Laboratory data

compound & method & elastic constant C13 [GPa] \\
\hline
HgCl (I4/mmm) & experiment & 15.64 \\
U (Cmcm, 300 K) & experiment & 22 \\
KClO4 (Pnma) & experiment & 10 \\
MgSiO3 (Pnma) & experiment & 125 \\
Ti5Si3 (P63/mcm) & experiment & 53 \\
Sr2RuO4 (I4/mmm, tetragonal layered perovskite, 4 K) & experiment & 85 \\
Zr0.88Ce0.12O2 (P42/nmc) & experiment & 62 \\
HgBr (I4/mmm) & experiment & 18.9 \\
MgCO3 (R-3c) & experiment & 61 \\
Bi2Te3 (R-3m, 300 K) & experiment & 27.04 \\
Ca0.9988Sr0.0012CO3 (Pnma) & experiment & 45.2 \\
SmScO3 (Pnma) & experiment & 128.7 \\
H2 (P63/mmc, 13.2 K) & experiment & 0.056 \\
Mg0.982Mn0.018O2H2 (P-3m1) & experiment & 7.8 \\
ZnSb (Pbca, 300 K) & experiment & 38.4 \\